The forbidden gap of Cs3Sb1.7Bi0.3Cl9 is about 2.85 eV.

Cs2WO1.3Cl4.7 is a semiconductor. Its forbidden gap is 1.35 eV.